The valence and conduction bands of Sr0.25Pb1.75GeSe4 are separated by approximately 1.45 eV. Y3Pt4Ge13 has a band gap of 0 eV. It is a metal.